Reported measurements

Q: What band gap has been measured for TlS (C2, thermal gap from electrical transport)?
A: 0.9 eV.

Q: What band gap has been measured for Te0.3Se0.7 (P3221, film, transmittance and reflectance)?
A: 1.36 eV.

Q: What band gap has been measured for HfSe3 (P21/m)?
A: 1.02 eV.

Task: give the experimental result for Zn0.94Fe0.01Cr0.05O (P63mc, doped, wurtzite, diffuse reflectance).
Answer: band gap 3.26 eV

Q: What band gap has been measured for InAs (P63mc, nanostructure, wurtzite, polarized photocurrent spectroscopy, 10 K)?
A: 0.48 eV.

Task: give the experimental result for Ga3SbP2 (F-43m).
Answer: band gap 1.65 eV

Task: give the experimental result for Mg0.06Zn0.94O (P63mc, UV-vis transmission, 300 K).
Answer: band gap 3.41 eV

Q: What band gap has been measured for Cu0.78In0.32Ga0.68Se2 (I-42d, chalcopyrite, external quantum efficiency)?
A: 1.4 eV.

Task: give the experimental result for CdBiBrO2 (I4/mmm, diffuse reflectance).
Answer: band gap 2.76 eV

Q: What band gap has been measured for GaN (P63mc, film, surface photovoltage spectroscopy, 300 K)?
A: 3.43 eV.

Task: give the experimental result for Ti0.97Co0.03O2 (I41/amd, doped, anatase, UV-Vis-NIR transmittance).
Answer: band gap 3.14 eV

Task: give the experimental result for RuP2 (Pnnm, powder, handbook value, 300 K).
Answer: band gap 1.0 eV